| Crystal | Band gap (eV) |
|---|---|
| CaMgZnN2 | 2.45 |
| BaMg3SiN4 | 4.0 |
| Ba2Si5N8 | 4.43 |
| MnAs3H4S6N | 2.08 |
| MgSnN2 | 2.3 |
| CuSCN | 3.5 |